Laboratory data

ZrHg3(SCl3)2 (P21/c) | measured | unit cell a = 6.622 Å, c = 12.908 Å
NaTaGeO5 (C2/c, 295 K) | measured | unit cell 12.88 Å³ per atom
Zn4B6O13 (I-43m) | measured | unit cell a = 7.466 Å, 9.05 Å³ per atom
MgV2O4 (Fd-3m, powder) | measured | unit cell a = 8.395 Å